CsTaN₂'s band gap is 2.2 eV.

How wide is the band gap in Mn₄Ta₂O₉? It's around 3.5 eV.

TaSSe is a metallic conductor, and has no band gap.

For bismuth orthotantalate, the band gap is 2.7 eV.